Eg(Sr2Mg(BO3)2) = 7.21 eV.

Ditungsten boride (W2B) is metallic, so its bandgap is 0 eV.

BC2N is a semiconductor whose bandgap is 2.0 eV.

Consider YSeBO2, which has a bandgap of 3.45 eV.

What is the bandgap of Al(FeB)2? It has none, as it is a metal.

Scandium diboride (ScB2) is a metallic conductor, and has no bandgap.